Reported measurements

composition, source, value [A]
"LiGaSe2 (I-42d, 296 K): Bond length from the shared Li/Ag site to Se (average over Li and Ag) in chalcopyrite LiGaSe2 with 47.5% of the Li replaced by Ag; longer than the 2.5354 A of the Ag-free crystal", experimental, 2.5847
"NiAs (P63/mmc, powder): Lattice constant a of the orthorhombic Cmc21 superstructure of NiAs at room temperature (three times a of the hexagonal P63/mmc subcell)", experimental, 10.854
"TiN (Fm-3m, film): (200) lattice plane spacing d200 (half the cubic lattice constant) of N-deficient TiN with 3.0 at.% B (of all atoms) on N sites, grown without extra Ti; the spacing itself, up from 2.129 Å in B-free TiN0.87", experimental, 2.142
"SnSe2 (P-3m1, powder): Lattice constant a under 10.0 GPa of hydrostatic pressure, down from 3.811 A at zero pressure", experimental, 3.671
"B13C2 (R-3m, 293 K): Length of the polar-polar B-B bond within a B12 icosahedron under quasi-hydrostatic compression of 20 GPa, shortened from 1.8053 Å at ambient pressure", experimental, 1.7523
"TiC (Fm-3m, (001) face): Rumpling of the top layer of the clean TiC(001) surface: height of the C atoms above the Ti atoms (C moves outward, Ti inward), uncertainty 0.04 A", experimental, 0.13
"SrTiO3 (Pm-3m, powder): Co-O first-shell bond length around Co3+ substituting for Ti in SrTiO3 with 3% Co (SrTi0.97Co0.03O3), at 300 K; an absolute distance, not a change", experimental, 1.906
"FeCo2Ge (Fm-3m, film, 57 nm): Out-of-plane lattice parameter c of a Co2FeGe film under biaxial tension in the (001) plane (not the (110) plane), with the in-plane parameter stretched to 5.759 A, about +0.4% (tensile positive) from the bulk cubic 5.738 A; the film contracts along its normal [001]", experimental, 5.693
"RbAlF4 (P4/mbm, powder): Lattice constant b of the orthorhombic Pmmn phase of RbAlF4 at very low temperature, far below the 282 K transition (four formula units per cell; corresponds to sqrt(2) times a of P4/mbm)", experimental, 7.2073
"B (R-3m, 293 K): Hexagonal lattice constant a of alpha-boron under a quasi-hydrostatic pressure of 59 GPa at 293 K, down from 4.9065 A at ambient pressure", experimental, 4.5799
"Fe2O3 (R-3c): Hexagonal lattice constant a of hematite at a hydrostatic pressure of 9.5 GPa, down from 5.0354 A at ambient pressure", experimental, 4.9702
"InN (P63mc, film): Ga-N nearest-neighbour bond length (uncertainty 0.02 A) in wurtzite InN with 22.2% of the In replaced by Ga; shorter than the In-N bond of 2.15 A measured in pure InN", experimental, 1.98
"Bi2TeSe2 (R-3m, powder): lattice constant c (hexagonal axes) of the R-3m phase compressed to 3.4 GPa (29.1356 A at 0.4 GPa)", experimental, 28.308
"Cu3Sn (Pmmn, powder, 973 K): Edge of the bcc subcell (half the cubic lattice constant) of the high-temperature Fm-3m (D03) γ phase of Cu3Sn, at 24 at% Sn and 700 °C", experimental, 3.0567
"MnPd3 (I4/mmm, powder, 295 K): Lattice constant a of paramagnetic MnPd3 at 295 K, above the 200 K Neel temperature (Mn spins disordered, not absent; includes thermal expansion)", experimental, 3.9036
"AgAlS2 (I-42d): Lattice constant a (hexagonal axes, one formula unit per cell) of the trigonal P3m1 phase AgAlS2-II, formed from chalcopyrite (I-42d) AgAlS2 at 25 kbar and 300 °C", experimental, 3.5
"BaTiO3 (P63/mmc, 6-layer polytype, powder): Fe-Ti distance across the shared octahedral face for Fe3+ on the Ti(2) site in 6H BaTiO3 with 10% of Ti replaced by Fe, fired at 1250 C", experimental, 2.7
"AlN (P63mc, film): Mean Sc-N nearest-neighbour bond length (+/- 0.02 A) in wurtzite AlN with 30% of Al replaced by Sc, where Sc is mainly four-coordinated and a small fraction may be six-coordinated; longer than the Al-N bond of about 1.9 A in pure AlN", experimental, 2.12
"InN (P63mc, film): Mean In-In second-neighbour distance in pure wurtzite InN, the Ga-free reference of an In1-xGaxN series (uncertainty 0.01 A)", experimental, 3.52
"BiI (C2/m, 302 K): Lattice constant c of beta-Bi4I4 (C2/m, one layer per cell, monoclinic angle 107.885 deg) at 302 K; about half the 19.8408 A of the same crystal as alpha-Bi4I4 (C2/m, two layers per cell, 92.979 deg) at 135 K", experimental, 10.481
"MnNi (Pm-3m, powder, 295 K): Nearest-neighbour Ni-Mn bond length, from the Ni edge, in cubic B2 Ni50Mn35In15 (about 30% of the Mn of NiMn replaced by In) at room temperature; shorter than Ni-In in the same sample (2.634 A) and than the lattice-average distance (2.615 A)", experimental, 2.58
"Ba(AsPd)2 (P4/mmm, 295 K): Lattice constant c at room temperature of the unchanged P4/mmm (CeMg2Si2-type, one formula unit per cell) polymorph of BaPd2As2, the reference for comparison with the I4/mmm polymorph, whose cell holds two formula units; the value itself, not a difference", experimental, 5.7536
"CdO (Fm-3m, powder, 295 K): Bowing parameter of the nearest-neighbour Cd-O distance in Cd1-xCaxO over x = 0 to 0.9, from a quadratic fit in x; given as a magnitude, with the distance rising with x but lying below a straight line", experimental, 0.026
"VO2 (P42/mnm, nanostructure, 380 K): Lattice constant a of rutile VO2 with a nominal 2% of V replaced by W, at 380 K; larger than the 4.5531 A of undoped rutile VO2 measured at 355 K in the same study", experimental, 4.5679
"Sr2MnGe2O7 (P-421m, powder, 295 K): Mn-S bond length in the MnS4 tetrahedron of Sr2MnGe2S6O, in which S replaces 6 of every 7 O atoms of Sr2MnGe2O7, at room temperature; it is longer than the Mn-O bond of 2.033 Å in the unsubstituted oxide", experimental, 2.412
"BaO2 (I4/mmm, powder, 300 K): Lattice constant a (along the O-O dumbbells) of the high-pressure Cmmm phase of BaO2 (Z=2), formed from I4/mmm, measured at 49.4 GPa and room temperature", experimental, 5.7551
"Y2Si2O7 (C2/m, powder): Lattice constant a of Y2Si2O7 in the gamma form (P21/c, two formula units per cell) instead of the C2/m beta form; the absolute value in the P21/c cell, not a difference", experimental, 4.6882
"Sn4Au (Ccce, powder): Lattice constant b (in the layer plane) of AuSn4 refined in the Aea2 structure (space group 41, layers stacked along c); the value itself, not a change from Ccce. The same powder pattern fitted Aea2 better than Ccce (Rwp 6.76 against 12.1)", experimental, 6.521
"W2C (P-31m): Lattice constant b of the metastable orthorhombic (zeta-Fe2N type, Pbcn) form of W2C at room temperature; b is about twice a of the hexagonal tungsten sublattice", experimental, 6.017
"Zr (P63/mmc, along a, 298 K): Lattice constant a of hcp Zr compressed to a pressure of 5.34 GPa at 298 K, down from 3.233 A at zero pressure", experimental, 3.176
"SrTiO3 (Pm-3m, powder): Co-Ti third-shell distance around Co3+ substituting for Ti in SrTiO3 with 3% Co (SrTi0.97Co0.03O3), at 300 K; an absolute distance, not a change", experimental, 3.907
"In2O3 (Ia-3, nanostructure): Mean first-shell Sn-O bond length around Sn substituting for In, averaged over both cation sites, at 8.7 cation % Sn in In2O3 reduced in H2/N2 (In-O in the same sample is 2.183 A)", experimental, 2.07